Experimental results

GeO2 (P42/mnm, along c) | measured | electronic permittivity 4.4
Ge3(BiO3)4 (I-43d, at room temperature, by infrared reflectivity, on a single crystal) | measured | electronic permittivity 4.3
MgSiO3 (Pbca, along a, 60 K) | measured | electronic permittivity 2.8
HgS (P3221, in the basal plane) | measured | electronic permittivity 6.9
Fe2Mo3O8 (P63mc, hexagonal polar, in the basal plane, 5 K) | measured | electronic permittivity 7.6
PbSe (Fm-3m) | measured | electronic permittivity 23
Y2SiO5 (C2/c, greatest principal value) | measured | electronic permittivity 3.2